AlPtU is a metallic conductor, and has no energy gap.

Trinickel aluminide (Ni₃Al) is metallic, so its energy gap is 0 eV.